By experiment, one obtains for PrHSO5 (P21/c, 90 K) a unit cell of 11.55 Å³ per atom. Measurements on Pr5C2Br9 (P21/c) yield a unit cell of 29.50 Å³ per atom. By experiment, one obtains for V2O5 (C2/m) a unit cell of 12.42 Å³ per atom. Measurements on Nb2SB0.95C0.05 (P63/mmc, 293 K) yield a unit cell of a = 3.331 Å, c = 11.53 Å.